{"formula": "MoS0.4Se1.6 (P63/mmc)", "source": "measured", "unit cell": "a = 3.26 Å"}